Ca3V2O8 has a 3.55 eV bandgap. Another example is Li2B4O7, with a bandgap of around 10.1 eV. NaBi3O4Cl2 is a wide-gap material. Its bandgap is 3.04 eV. How wide is the bandgap in Ba2ScTaO6? It's approximately 4.66 eV. La2NiO4 is a wide-gap material with a bandgap of around 4.0 eV. How wide is the bandgap in BiMnO3? It's 0.9 eV.